Ca0.98Mg0.02TiO3
Energy gap: 3.44 eV

CaRuO3
Energy gap: 0 eV

CaMnO3
Energy gap: 1.55 eV

CaAl2S4
Energy gap: 4.63 eV